La4Ge3S6O6
Gap: 3.67 eV

LaI2
Gap: 0 eV

LaPt3P
Gap: 0 eV

SrLa2Ti3O10
Gap: 3.14 eV

LaPt4Ge12
Gap: 0 eV

LaRh2
Gap: 0 eV

LaBS3
Gap: 3.18 eV

La2S3
Gap: 2.8 eV

La3Se4
Gap: 0 eV

Ir3La7
Gap: 0 eV